Measured properties

As measured, RbAgUS3 (Cmcm, 153 K) is found to have a unit cell of b = 14.473 Å.

As measured, C7H3S2 (C2/c, 298 K) is found to have a unit cell of 12.58 Å³ per atom.

As measured, BaNd2PdO5 (P4/mbm) is found to have a unit cell of a = 6.739 Å, c = 5.9 Å, 14.88 Å³ per atom.

As measured, C14H4F6N4 (C2/c, 100 K) is found to have a unit cell of a = 14.229 Å, b = 9.395 Å, c = 19.2 Å.